CoNb3S6 is a metallic conductor, and has no band gap.

Nb3Ir is a metal (E_g = 0 eV).

The band gap in Nb3Br8 amounts to around 0.37 eV.

For LiNb0.3Ta0.7O3, the band gap is 4.09 eV.

NbPtGe is a metallic conductor, and has no band gap.

It takes approximately 4.8 eV to lift an electron across the band gap of ScNbO4.